ScGe2
Energy gap: 0 eV

ScB2
Energy gap: 0 eV

Sr2ScO3CuS
Energy gap: 3.17 eV

Sr3Sc2Cu2S2O5
Energy gap: 3.14 eV